The conduction band of AgInTe2 lies 0.96 eV above its valence band.

The band gap of AuIn5Te8 is approximately 0.77 eV.